RbHgSbSe₃ possesses a band gap of about 1.75 eV. Bi2Te2.1Se0.9 and GaTe0.6Se0.4 have band gaps of 0.33 and 1.78 eV, respectively. The valence and conduction bands of Sr₃Sc₂Ag₂Se₂O₅ are separated by 2.4 eV. Consider LiIn₂CuSe₄, which has a band gap of around 1.5 eV. BaFe1.79Se3 has a 0.3 eV band gap.